What is the band gap of CeNiSi₂? It has none, as it is a metal. CePtAl₃ is a metallic conductor, and has no band gap. For CeNi₉Si₄, the band gap is zero. CeFe₄P₁₂'s band gap is 0.13 eV.